| Crystal | Energy gap (eV) |
|---|---|
| Li2Cd3(SeO3)4 | 4.88 |
| LiGa2Ir | 0 |